LaN₅Si₃ ($E_g$ = 4.5 eV) is a wide-gap material.

What is the band gap of LaRu₂Si₂? It has none, as it is a metal.

La3Ga5.5Nb0.5O14 ($E_g$ = 3.95 eV) is a wide-gap material.

Ge₅La is a metallic conductor, and has no band gap.

The band gap in La₄InSbS₉ amounts to 2.07 eV.

The conduction band of La₂TeO₆ lies 4.3 eV above its valence band.

LaMg₂ has a band gap of 0 eV. It is a metal.

What is the band gap of LaRh₃? It has none, as it is a metal.

LaRu₂ is a metallic conductor, and has no band gap.

How wide is the band gap in AgLa₃GeS₇? It's 2.5 eV.